Table 2. Band gap of some solids
Material	Eg (eV)
plutonium beryllide	0
trirubidium antimonide	1.0
Rb2SnBr5.5I0.5	2.29
Rb2ZrCl4Br2	3.78
Rb2Hg3Sn2S8	2.4
rubidium hexachlorostannate	4.42